Ni (Fm-3m): Approximate decrease in the ferromagnetic Curie temperature of fcc Ni per at.% of dissolved carbon, up to 1.5 at.% C; positive means the Curie temperature falls. Dissolved carbon is interstitial, not on Ni sites by measurement -> value 30 K per at.% C